Reported measurements

C4H4N3I (Cmce, 295 K) was studied experimentally, and its unit cell equals a = 7.909 Å, b = 8.362 Å, c = 18.382 Å, 12.66 Å³ per atom.
As measured, LaCuMg (P-62m) is found to have a unit cell of a = 7.732 Å, c = 4.179 Å.
KGaCuF6 (P21/c) was studied experimentally, and its unit cell equals 13.52 Å³ per atom.
Cs3NiF7 (P4/mbm) was studied experimentally, and its unit cell equals a = 8.307 Å, c = 6.192 Å, 19.42 Å³ per atom.